For Cu₂MnAl, the energy gap is zero.

GdAlO₃ is an insulator with an energy gap of 7.08 eV.